Forbidden gap
- CuNbO3 (monoclinic): 2.0 eV
- BiOBr0.625I0.375: 1.84 eV
- LiNiO2: 0.4 eV
- SrGeOSe2: 3.16 eV
- LaVO3: 1.1 eV
- LaBi2ClO4: 2.79 eV
- KVO3: 3.1 eV
- Sr3GeOSe4: 3.52 eV
- Cs2HgSe2(H2O)2: 2.4 eV
- Sr2CdTeO6: 3.8 eV